Measured properties

Co3S4 (Fd-3m): Fraction of the octahedral (6-fold) cation sites held by Fe in Co2.94Fe0.06S4, as suggested by Mössbauer area ratios. Fe there is assigned as low-spin Fe2+. A random distribution would give 0.02, so Fe disfavours this site relative to the tetrahedral one by measurement -> value 0.014 Fe atoms per octahedral site